formula & method & band gap [eV] \\
\hline
ZnTe (F-43m, film, zincblende, optical transmittance) & experiment & 2.23 \\